For W3Re, the band gap is zero.

Cu2WO4 is a semiconductor. Its band gap is 1.97 eV.

The band gap of Pr3WO6Cl3 is around 3.34 eV.

The valence and conduction bands of NaFe(WO4)2 are separated by about 2.3 eV.

Cs2WO1.3Cl4.7 is a semiconductor with a band gap of around 1.35 eV.

Ba2CaWO6 possesses a band gap of 3.6 eV.